| Compound | $E_g$ (eV) |
|---|---|
| AgLu | 0 |
| lutecium | 0 |
| lutetium triiodide | 4.2 |
| lutetium dicarbide | 0 |